Measured properties

C7H4Ag2O6S (P-1, 295 K) by measurement -> unit cell 11.41 Å³ per atom